Take the gap of lithium iron(III) pyrophosphate (LiFeP2O7) to be 2.58 eV.

Holmium orthochromite is a wide-gap material. Its gap is around 3.29 eV.

NdHfO2N possesses a gap of 3.4 eV.

The valence and conduction bands of copper(I) ferrite (CuFeO2) are separated by approximately 1.5 eV.